It takes 1.88 eV to lift an electron across the band gap of Ca₅Sb₂(NH)₂.

Lithium gallium nitride (Li₃GaN₂) has a 4.15 eV band gap.

C₂₈H₂₀F₄N₆'s band gap is around 0.81 eV.

Another example is Zn₂NBr, with a band gap of around 3.28 eV.